Measured properties

When SSeU (Pnma, at 2 K, by SQUID magnetometry, on a single crystal) is measured, the net moment is 1.1 μB per formula unit.
Researchers measured Fe3Sn (P63/mmc, at 2 K, by SQUID magnetometry, on a single crystal) and found that its net moment is 6.8 μB per formula unit.
When PuSb (Fm-3m, by magnetisation measurements) is measured, the net moment is 0.67 μB per formula unit.
When GdPt2 (Fd-3m, roughly, by magnetic measurements) is measured, the net moment is 7 μB per formula unit.
When HfCo2Sn (Fm-3m, or 2.15 when corrected for impurity phases, extrapolated to 0 K, by SQUID magnetometry, on an arc-melted, annealed sample) is measured, the net moment is 2 μB per formula unit.
Researchers measured GdN (Fm-3m, roughly, at a low temperature, by SQUID magnetometry, on an epitaxial film) and found that its net moment is 7 μB per formula unit.
Researchers measured Cr2Te3 (P-31c, from magnetisation measurements) and found that its net moment is 4 μB per formula unit.
Researchers measured Co3Sn2S2 (R-3m, roughly, at 2 K, by SQUID magnetometry, on a single crystal) and found that its net moment is 0.9 μB per formula unit.